Values from experiment

- V2.55Cr0.45Ge (Pm-3n): unit cell (measured) a = 4.753 Å